| Material | E_g (eV) |
|---|---|
| LaCuGa3 | 0 |
| LaNiSn | 0 |
| La3NbO7 | 3.9 |
| LaVO4 | 3.5 |
| KCuLa2S6 | 2.4 |
| La3Pt4 | 0 |